The accepted value for the band gap of BiSBr is approximately 1.88 eV.

CuBiSCl2 ($E_g$ = 1.44 eV) is a semiconductor.

Bi3Re3O11 is a metal ($E_g$ = 0 eV).

The accepted value for the band gap of Bi4Ge3O12 is 4.1 eV.